Forbidden gap
- URu2Si2: 0 eV
- UGe3: 0 eV
- UIr3: 0 eV
- URu4B4: 0 eV
- UB2: 0 eV
- UCu5: 0 eV